Potassium hexatitanate is known to have a bandgap of 3.5 eV. The bandgap in Ba₃(VO₄)₂ amounts to 3.8 eV.